Cd3PCl3
Gap: 2.7 eV

Sr2Cu(ClO)2
Gap: 2.0 eV

ThNCl
Gap: 3.79 eV

Cs2NaVCl6
Gap: 2.64 eV